formula, source, value [meV]
"CrAgSe2 (R3m, powder): Approximate Heisenberg exchange constant between next-nearest Cr spins (S = 3/2) within a plane, fitted to the measured spin-wave spectrum (negative is antiferromagnetic)", experimental, -0.71